Another example is CsBa2SnS4Cl, with a band gap of 2.6 eV. K2BaP2S6 ($E_g$ = 4.1 eV) is a wide-gap material. For barium pyrovanadate, $E_g$ = 3.09 eV. With a band gap of 0.23 eV, BaZn2As2 is a narrow-gap material. BaGeOS2 has a band gap of 4.43 eV. Ba3Ir4Ge16 is metallic, so its band gap is 0 eV.